KEuSiS4
Energy gap: 1.72 eV

europium(II) sulfide (EuS)
Energy gap: 1.65 eV

Ga0.999Eu0.001N
Energy gap: 3.39 eV

HgEuSnS4
Energy gap: 2.14 eV

LiEuAsS3
Energy gap: 2.0 eV

europium (Eu)
Energy gap: 0 eV